CsTaGeS5 is a semiconductor whose band gap is 1.99 eV.

How wide is the band gap in ZnTm2S4? It's around 3.6 eV.

LaSO exhibits a band gap of 2.56 eV.

Cu2ZnGeS4 (orthorhombic) is a semiconductor with a band gap of 2.1 eV.